Experimental results

According to lab measurements, Y0.98Eu0.02V0.5As0.5O4 (I41/amd, 298 K) has a unit cell of a = 7.084 Å, c = 6.293 Å. According to lab measurements, HfF4 (C2/c) has a unit cell of 11.89 Å³ per atom. According to lab measurements, Cs2CrH8Cl5O4 (C2/c) has a unit cell of 18.03 Å³ per atom. According to lab measurements, NaGaSi2O6 (C2/c, 145 K) has a unit cell of 10.40 Å³ per atom. According to lab measurements, C5H8O3NCl (P212121, 293 K) has a unit cell of a = 5.517 Å, b = 11.622 Å, c = 11.964 Å, 10.65 Å³ per atom. In the laboratory, ZnPH7N2O4 (P21/c, 273 K) shows a unit cell of 8.98 Å³ per atom. According to lab measurements, C10H8IN3NiO (C2/m, 100 K) has a unit cell of 12.31 Å³ per atom. According to lab measurements, C8H11ClOPtS (P-1, 293 K) has a unit cell of 11.32 Å³ per atom.